Table 7. Forbidden gap of some solids
Material	E_g (eV)
CsEuBr3	2.9
Li2EuGeS4	2.54